Experimental results

- CuF2 (P21/c): unit cell (experimental) 11.45 Å³ per atom
- C16H8Br4I3S12 (P-1, 293 K): unit cell (experimental) 18.14 Å³ per atom
- Fe1.98Zn0.02O3 (R-3c, nanostructure): unit cell (experimental) a = 5.041 Å
- Nb0.9Ta0.1S2 (R3m, 3-layer polytype): unit cell (experimental) a = 3.333 Å, c = 17.91 Å
- CrC14NO5F7 (P21/c, 173 K): unit cell (experimental) 14.02 Å³ per atom
- CaSe (Fm-3m): unit cell (experimental) a = 5.916 Å
- CeVO4 (I41/amd, powder): unit cell (experimental) a = 7.4 Å, c = 6.497 Å
- PuB4 (P4/mbm): unit cell (experimental) a = 7.1 Å, c = 4.014 Å, 10.12 Å³ per atom
- CeMnGeH (P4/nmm): unit cell (experimental) a = 4.141 Å, c = 7.94 Å
- ScAlZnO4 (R-3m): unit cell (experimental) a = 3.24 Å, c = 25.54 Å
- Cu3Mo2O9 (Pnma): unit cell (experimental) a = 7.659 Å, b = 6.875 Å, c = 14.613 Å, 13.74 Å³ per atom
- C12H8FeN2 (P21/m, 120 K): unit cell (experimental) 10.34 Å³ per atom
- C (P63/mmc, monolayer, graphene monolayer (honeycomb)): unit cell (experimental) a = 2.49 Å
- C12H8O3 (P-1, 120 K): unit cell (experimental) 9.65 Å³ per atom
- BaBe2B2O6 (Fddd): unit cell (experimental) a = 6.286 Å, b = 11.725 Å, c = 13.004 Å, 10.89 Å³ per atom
- NdInAu2 (Fm-3m): unit cell (experimental) a = 7.03 Å
- Ag2WO4 (Fd-3m, powder): unit cell (experimental) a = 9.335 Å
- Gd0.8Ce0.2Ni3 (R-3m): unit cell (experimental) a = 4.981 Å, c = 24.495 Å
- BaC4O4 (I4/mcm): unit cell (experimental) a = 6.359 Å, c = 12.408 Å, 13.94 Å³ per atom
- SrPdPb (Pnma, powder): unit cell (experimental) a = 7.656 Å, b = 4.79 Å, c = 8.334 Å
- ThTeO (P4/nmm): unit cell (experimental) a = 4.128 Å, c = 7.558 Å, 21.47 Å³ per atom
- TbMnO3 (Pnma): unit cell (experimental) a = 5.831 Å, b = 7.403 Å, c = 5.297 Å, 11.43 Å³ per atom
- SrLaGaO4 (I4/mmm): unit cell (experimental) a = 3.843 Å, c = 12.68 Å
- CeB2C2 (P4/mbm, powder): unit cell (experimental) a = 5.39 Å, c = 3.86 Å